In3As1.989P1.011 is a semiconductor whose bandgap is around 0.7 eV. What is the bandgap of germanium diarsenide (GeAs2)? It is about 1.06 eV. LiEuAsS3 is a semiconductor whose bandgap is 2.0 eV. Th3As4 has a 0.43 eV bandgap.